| Material | Forbidden gap (eV) |
|---|---|
| AgInSe2 | 1.23 |
| BaHgGeSe4 | 2.49 |
| CsAgSe4 | 1.63 |
| CsH3(SeO3)2 | 4.77 |
| RhSe2 | 0.6 |
| AgAlSnSe4 | 1.85 |